Band gap
- V2O3: 0.6 eV
- Nd2O3: 4.6 eV
- Ba3In2O6: 2.8 eV
- KCdCO3F: 5.11 eV